It takes approximately 5.3 eV to lift an electron across the band gap of BaZrO3.

Nd2Hf2O7 is known to have a band gap of 5.0 eV.